SbTeI is characterized by a band gap of 1.28 eV. Take the band gap of Ba2Mn2Sb2O to be around 0.59 eV.